Band gap
- Pr0.5Sr0.5MnO3: 0.3 eV
- CaMnGe₂O₆: 3.44 eV
- BaY₂NiO₅: 2.3 eV
- thulium(III) oxide: 5.4 eV